Laboratory data

TePb (Fm-3m, powder): Zero-pressure volume per formula unit of PbTe after the change from rocksalt to the CsCl-type (Pm-3m) structure, extrapolated from high-pressure data with the bulk modulus's pressure derivative fixed at 4 by measurement -> value 60.8 A^3 per formula unit
Bi2Se3 (C2/m): Volume per formula unit of Bi2Se3 phase II (monoclinic C2/m) extrapolated to zero pressure by an equation-of-state fit to its high-pressure volumes (B0 = 66 GPa, B0' = 4) by measurement -> value 133.4 A^3 per formula unit